Forbidden gap
- NaScTe2: 1.2 eV
- copper scandium oxide: 3.5 eV
- ScV6Sn6: 0 eV
- CsSc(SeO3)2: 5.2 eV